Take the band gap of HgGa2S4 to be 2.84 eV. With a band gap of 1.56 eV, TlSbS2 is a semiconductor. CdSc2S4 is a semiconductor whose band gap is around 2.3 eV. For Mn2Ga2S5, the band gap is 1.58 eV. LaS0.513Se0.487F is known to have a band gap of 2.35 eV. Cu2GeS0.6Se2.4 is characterized by a band gap of about 1.07 eV. HfS1.6Se0.4 is a semiconductor whose band gap is 1.73 eV. C3H7NO2S is known to have a band gap of 4.68 eV. Y2S3 is a semiconductor with a band gap of 2.58 eV. Cu2MnSnS4 (Eg = 1.59 eV) is a semiconductor.